Measured properties

SiC (F-43m, for the 1s line, counted from the valence band's top, by x-ray and ultraviolet photoemission, on an epitaxial film, for C) by measurement -> core-level binding energy 281.3 eV
TiC (Fm-3m, for the 1s line, counted from the Fermi level, by x-ray photoemission, on a single crystal, for C) by measurement -> core-level binding energy 281.5 eV